The energy gap is 3.47 eV for NaBi(WO₄)₂, 0.4 eV for BiCuTeO, 2.27 eV for bismuth zirconate and 0.2 eV for PbBi₄Te₇.